With a bandgap of around 1.3 eV, Cu2ZnSn0.8Si0.2Se4 is a semiconductor.

The bandgap of Cu₆GeWSe₈ (1.59 eV) is narrower than that of Li₂In₂GeSe₆ (2.3 eV).

RbH₃(SeO₃)₂ is a wide-gap material. Its bandgap is about 4.84 eV.

Pb₂Se₂O₇ possesses a bandgap of around 3.49 eV.

HgIn₂Se₄ has a 1.45 eV bandgap.

Another example is Ga2Se0.6Te2.4, with a bandgap of approximately 1.2 eV.

InSb₂Se₄Br has a bandgap of approximately 1.35 eV.

For CsAgPSe₃, Eg = 2.55 eV.

It takes approximately 1.31 eV to lift an electron across the bandgap of Cu2.09Zn1.06Ge0.95Se4.